[lab-measured] YbInAu (P-62m): unit cell = a = 7.71 Å, c = 4.03 Å, 23.0 Å³ per atom
[lab-measured] C2H6B5O2 (P-1, 153 K): unit cell = 9.7 Å³ per atom
[lab-measured] C9H15N6PbBr5 (P1, phase III, triclinic single-chain, 100 K): unit cell = a = 5.97 Å, b = 9.4 Å, c = 9.47 Å
[lab-measured] H5PbC2SBrN6 (P21/c, 293 K): unit cell = 12.8 Å³ per atom
[lab-measured] YbBr2 (Pbcn, 293 K): unit cell = a = 6.68 Å, b = 8.17 Å, c = 7.32 Å
[lab-measured] Ba2P2S6 (P21/c): unit cell = b = 7.58 Å
[lab-measured] PrRu4Sn6 (I-42m, powder): unit cell = a = 6.87 Å, c = 9.76 Å
[lab-measured] Fe0.2Co0.8Si (P213, cubic B20, 300 K): unit cell = a = 4.46 Å
[lab-measured] NiRe2O6 (P42/mnm, 295 K): unit cell = a = 4.73 Å, c = 2.85 Å
[lab-measured] ZrNbC2 (Fm-3m): unit cell = a = 4.58 Å
[lab-measured] DyGeAu (P63mc): unit cell = a = 4.41 Å, c = 7.29 Å, 20.5 Å³ per atom
[lab-measured] C8H9N3O3 (P21, 173 K): unit cell = 9.6 Å³ per atom